LaS0.813Se0.187F
Band gap: 2.53 eV

TlMo6S8
Band gap: 0 eV

Zr0.2Ti0.8S3
Band gap: 1.19 eV

SnIn4S8
Band gap: 2.0 eV

Mn2As4H32S16N8
Band gap: 2.31 eV

Na6Si3S8O
Band gap: 3.57 eV

Cs(SbS2)2
Band gap: 2.05 eV

Ag2HgSnS4
Band gap: 1.38 eV

Sr2InO3CuS
Band gap: 2.29 eV

Cu3HoS3
Band gap: 1.65 eV